Cu1.96Zn0.99Ge0.28Si0.74Se4 is a semiconductor. Its band gap is 1.86 eV.

Take the band gap of GeS0.63Se0.37 to be 1.42 eV.